Band gap
- CdHgC₄(SN)₄: 3.27 eV
- Hg₃Te₂Cl₂: 2.63 eV
- CsHgSbSe₃: 1.65 eV
- Hg₃S₂I₂: 2.25 eV
- InHg: 0 eV
- Hg₂GeSe₄: 1.17 eV
- HgIn₂S₄: 2.0 eV
- Hg₃NbF₆: 0 eV
- Cs₂HgSe₂(H₂O)₂: 2.4 eV
- Hg₂Nb₂O₇: 1.8 eV